Sr₂SiS₄ is a wide-gap material with a band gap of around 4.35 eV.

How wide is the band gap in InGaS₃? It's 2.73 eV.

For Ce₆Si₄S₁₇, the band gap is 2.56 eV.

BaZrS₃ is characterized by a band gap of 1.81 eV.

KYbSiS₄ has a band gap of 2.34 eV.

Na₂ZnSn₂S₆ ($E_g$ = 2.71 eV) is a semiconductor.